Experimental results

HoNiBi (F-43m, polycrystal) was studied experimentally, and its unit cell equals a = 6.39 Å.